Laboratory data

composition & method & unit cell \\
\hline
Rb3HSe2O8 (C2, 4 K) & experiment & 16.71 Å³ per atom \\
Na2SrSn4 (C2/c, 293 K) & experiment & 30.15 Å³ per atom \\
C5H9O3N (P21212, 105 K) & experiment & a = 10.388 Å, b = 11.545 Å, c = 5.743 Å, 9.57 Å³ per atom \\
Ca5Ir3O12 (P-62m, hexagonal spin-chain) & experiment & a = 9.421 Å, c = 3.194 Å \\